Mn15Si26's bandgap is around 0.7 eV. The bandgap in Pr0.5Sr0.5MnO3 amounts to around 0.3 eV. The bandgap of ErMn6Sn6 is 0 eV, as it is metallic. Consider MnTe, which has a bandgap of about 1.3 eV. Mn3Ga is a metallic conductor, and has no bandgap. Mn(BiTe2)2 (Eg = 0.17 eV) is a narrow-gap material.